PrFe4P12 is a metallic conductor, and has no band gap. It takes around 0.5 eV to lift an electron across the band gap of Pr3IrO7. PrMo6S8 is metallic, so its band gap is 0 eV. PrSi2 is a metal (E_g = 0 eV). What is the band gap of Po? It has none, as it is a metal. What is the band gap of YPd3? It has none, as it is a metal. The band gap of SrPd2P2 is 0 eV, as it is metallic. For Pd2SnTm, the band gap is zero. For PdSSe, the band gap is 0.65 eV. BaPd(IO3)4 is a semiconductor with a band gap of around 1.97 eV.